| Compound | $E_g$ (eV) |
|---|---|
| Cu0.59Ga0.575Ge0.42S2 | 2.41 |
| Cu₂BaSiSe₄ | 2.62 |
| BaScCuS₃ | 2.06 |
| Cu₂BaSnS₄ | 1.95 |
| Mg₂Cu | 0 |
| Cu₃SbSe₄ | 0.31 |
| Cu₃YS₃ | 1.78 |
| Sr₂ScO₃CuS | 3.17 |
| Ba₃In₂Cu₂Se₂O₅ | 1.32 |
| copper iron disulfide (CuFeS₂) | 0.53 |